For RbTb2CuSe4, the bandgap is 1.62 eV. For Cu3YTe3, the bandgap is approximately 0.72 eV. UCuSn is a metal, with no bandgap. Cu2PHO5 is a wide-gap material with a bandgap of about 3.2 eV.